{"formula": "FeCO3 (R-3c)", "source": "experimental", "unit cell": "a = 4.689 Å, c = 15.373 Å, 9.76 Å³ per atom"}